Researchers measured C18H14N2O2S2 (P21/c, 296.2 K) and found that its unit cell is a = 3.983 Å, b = 10.6 Å, c = 18.559 Å.

Researchers measured Tm (P63/mmc) and found that its unit cell is a = 3.538 Å, c = 5.555 Å.

When Ba3Zn3TeP2O14 (P321, 293 K) is measured, the unit cell is a = 8.474 Å, c = 5.282 Å, 14.28 Å³ per atom.

Researchers measured ZnTe (F-43m) and found that its unit cell is a = 6.079 Å, 28.08 Å³ per atom.

When ZrPo (P63/mmc) is measured, the unit cell is a = 4.031 Å, c = 6.907 Å.

Researchers measured SbSeBr3F6 (P212121) and found that its unit cell is a = 8.272 Å, b = 9.454 Å, c = 12.623 Å, 22.44 Å³ per atom.

Researchers measured CsZrCuSe3 (Cmcm, 153 K) and found that its unit cell is b = 15.841 Å.

Researchers measured TmTe (Fm-3m) and found that its unit cell is a = 6.042 Å, 27.57 Å³ per atom.

Researchers measured C3H4N2O (P212121, 173 K) and found that its unit cell is b = 8.292 Å.

When Mg4Ta2O9 (P-3c1) is measured, the unit cell is a = 5.161 Å, c = 14.043 Å.

Researchers measured FeH5CNCl2O2 (C2/c, 90 K) and found that its unit cell is 12.06 Å³ per atom.

When CaNi(SiO3)2 (C2/c) is measured, the unit cell is a = 9.734 Å, b = 8.891 Å, c = 5.228 Å.

When MnPtSi (Pnma, powder) is measured, the unit cell is a = 6.25 Å, b = 3.821 Å, c = 7.266 Å.

Researchers measured As3W2 (C2/m, powder, 295 K) and found that its unit cell is a = 13.322 Å, b = 3.277 Å, c = 9.593 Å.

Researchers measured SrFe3P3O12 (Imma) and found that its unit cell is a = 10.452 Å, b = 13.429 Å, c = 6.528 Å, 12.06 Å³ per atom.

Researchers measured CoC5ON9H3 (Aea2, 293 K) and found that its unit cell is a = 11.086 Å, b = 22.454 Å, c = 7.226 Å, 11.83 Å³ per atom.

Researchers measured BiTeIO3 (P4/nmm, 293 K) and found that its unit cell is a = 4.108 Å, c = 27.988 Å, 19.68 Å³ per atom.

Researchers measured SrV2O6 (Pnma) and found that its unit cell is a = 9.694 Å, b = 3.688 Å, c = 12.575 Å, 12.49 Å³ per atom.

Researchers measured EuMg2Sb2 (P-3m1) and found that its unit cell is a = 4.695 Å, c = 7.724 Å.

When La4MnSe6O (P63mc, 153 K) is measured, the unit cell is a = 9.76 Å, c = 7.072 Å.

When MgSO4 (Pnma, powder, 300 K) is measured, the unit cell is c = 4.746 Å.

When K2B4H4O9 (Pbcn, 296 K) is measured, the unit cell is a = 10.205 Å, b = 6.629 Å, c = 12.045 Å, 10.72 Å³ per atom.

Researchers measured Co2CuS4 (Fd-3m) and found that its unit cell is a = 9.464 Å, 15.14 Å³ per atom.

When Sr2MgWO6 (I4/m, 295 K) is measured, the unit cell is a = 5.588 Å, c = 7.949 Å.

Researchers measured CaPt4P6 (C2/c, 130 K) and found that its unit cell is a = 8.136 Å, b = 7.949 Å, c = 11.38 Å.

Researchers measured TiSiNi (Pnma) and found that its unit cell is a = 6.148 Å, b = 3.67 Å, c = 7.017 Å, 13.19 Å³ per atom.

When KYbSiS4 (P21, 298 K) is measured, the unit cell is 24.10 Å³ per atom.

When GaN (P63mc) is measured, the unit cell is a = 3.197 Å, c = 5.207 Å, 11.52 Å³ per atom.

Researchers measured BiSCl0.65I0.35 (Pnma) and found that its unit cell is a = 8.21 Å, b = 4.063 Å, c = 9.92 Å.

Researchers measured C8H20N22O6 (P-1, 173 K) and found that its unit cell is a = 6.492 Å, b = 7.93 Å, c = 10.153 Å.

When Cs3Bi2 (C2/c) is measured, the unit cell is a = 10.078 Å, b = 10.321 Å, c = 10.145 Å.

When Nb2PdS5 (C2/m, ceramic, monoclinic) is measured, the unit cell is a = 12.21 Å, b = 3.27 Å, c = 15.23 Å.